Bandgap
- Rb4CuSb2Cl12: 0.9 eV
- Cu0.68Ag0.3InTe2: 0.9 eV